Fe2.9GeTe2 (P63/mmc, hexagonal layered, for Fe, 1.5 K) by measurement -> ordered moment 1.95 μB
ZnCr2Se4 (Fd-3m, at 1.5 K, by neutron diffraction, on a powder, for Cr) by measurement -> ordered moment 3.04 μB
BaFe2As2 (Fmmm, orthorhombic antiferromagnetic, for Fe) by measurement -> ordered moment 0.87 μB
PbCrO3 (Pm-3m, powder, cubic perovskite, for Cr) by measurement -> ordered moment 2.2 μB
Co2Mn0.6Ti0.4Ge (Fm-3m, for Mn, 110 K) by measurement -> ordered moment 3.64 μB
NaFeF3 (Pnma, powder, for Fe, 2 K) by measurement -> ordered moment 4.246 μB
PrFeAsO (Cmme, powder, orthorhombic Cmma (distorted ZrCuSiAs type), for Fe, 1.4 K) by measurement -> ordered moment 0.53 μB
CeIn3 (Pm-3m, for Ce) by measurement -> ordered moment 0.6 μB
FeCr2S4 (Fd-3m, at 4.2 K, by neutron diffraction, on a powder, for Cr) by measurement -> ordered moment 2.9 μB
LiCrS2 (P-3m1, powder, for Cr) by measurement -> ordered moment 2.26 μB
DyCuAs2 (P4/nmm, give or take 1, at 2.5 K, by neutron diffraction, on a polycrystal, for Dy) by measurement -> ordered moment 10 μB
LaMnPO (P4/nmm, ZrCuSiAs type, for Mn) by measurement -> ordered moment 3.2 μB
BaFe2As2 (Fmmm, orthorhombic, antiferromagnetic, for Fe) by measurement -> ordered moment 0.89 μB
CeRh0.4Co0.6In5 (P4/mmm, for Ce) by measurement -> ordered moment 0.3 μB
FeCr2S4 (Fd-3m, at 4.2 K, by neutron diffraction, on a powder, for Fe) by measurement -> ordered moment 4.2 μB
Co2SnO4 (Fd-3m, for Co, 1.6 K) by measurement -> ordered moment 1.97 μB